The band gap is 0 eV for EuCo2P2, 0 eV for YCo2, 1.36 eV for Li2CoSn3S8, 3.2 eV for CoC2(SN)2, 3.29 eV for TmCrO3 and 0.84 eV for HgCr2Se4.